How wide is the energy gap in ZrSSe? It's 1.46 eV. PbSe0.5Te0.5 is a narrow-gap material whose energy gap is 0.3 eV.